What is the bandgap of Nb5Si3? It has none, as it is a metal.

Consider AgNb0.35Ta0.65O3, which has a bandgap of 3.0 eV.

The bandgap in FeNbO4 amounts to approximately 2.05 eV.

Nb4N3 has a bandgap of 0 eV. It is a metal.